Table 4. Band gap of some solids
Material	$E_g$ (eV)
YbCu₂Ge₂	0
Na₄MgGe₂Se₆	2.53